Ce2RhIn8 is a metal ($E_g$ = 0 eV).

AuIn has no bandgap: it is a metal.